Some typical values of the bandgap are 4.2 eV for LuI3 and 0 eV for LuH2.